La2C2I2
Band gap: 0 eV

C8H6Cl2N2
Band gap: 3.8 eV